For InGaZn₉O₁₂, $E_g$ = 3.02 eV. In₂Se₃ (R3m) has a 1.35 eV bandgap. With a bandgap of around 8.2 eV, InF₃ is an insulator. $E_g$(Ga0.6In1.4Se3) = 2.09 eV.